Another example is PbTa₄O₁₁, with a band gap of 3.8 eV.

It takes approximately 4.88 eV to lift an electron across the band gap of PbCl₂.

The valence and conduction bands of AgPbBiSe₃ are separated by approximately 0.48 eV.

Take the band gap of GePb₄Se₅ to be about 0.35 eV.